Measured properties

formula & method & unit cell \\
\hline
Er2CdS4 (Fd-3m) & experiment & a = 11.1 Å, 24.42 Å³ per atom \\
ZrIrSn (P-62c) & experiment & a = 7.321 Å, c = 7.322 Å \\
CaSO4 (P6222) & experiment & a = 6.969 Å, c = 6.303 Å, 14.73 Å³ per atom \\
Cs2V3P4O21 (P21/c, 293 K) & experiment & 15.66 Å³ per atom \\
Sr2TaInO6 (I4/m) & experiment & a = 5.778 Å, c = 8.193 Å, 13.68 Å³ per atom \\
Zr2Al3C4 (P63mc, powder) & experiment & a = 3.347 Å, c = 22.239 Å \\
DyNiIn0.2Sn0.8 (Pnma) & experiment & a = 7.114 Å, b = 4.457 Å, c = 7.679 Å \\
ZnH6C2 (P21/c, 150 K) & experiment & 10.61 Å³ per atom \\
Mg2.97Mn0.03Sb0.69Bi1.3Te0.01 (P-3m1) & experiment & a = 4.608 Å, c = 7.327 Å \\
RbTiPO5 (Pna21, 293 K) & experiment & a = 12.963 Å, b = 6.503 Å, c = 10.562 Å, 13.91 Å³ per atom \\
Mn3Ir0.8Co0.2Si (P213, 295 K) & experiment & a = 6.454 Å \\
CaMn2P2 (P-3m1) & experiment & a = 4.096 Å, c = 6.848 Å \\
La (Fm-3m, powder) & experiment & a = 5.304 Å \\
C10H10CdCl4N2 (C2/c, 173 K) & experiment & 11.73 Å³ per atom \\
YH2 (Fm-3m) & experiment & a = 5.245 Å, 12.02 Å³ per atom \\
ZnPS3 (C2/m) & experiment & a = 5.97 Å \\